What is the band gap of MoO3? It is 3.0 eV. The band gap of Ag2Mo2O7 is approximately 2.63 eV. The accepted value for the band gap of Sr2ZnMoO6 is 2.7 eV. MoIr is a metal, with no band gap.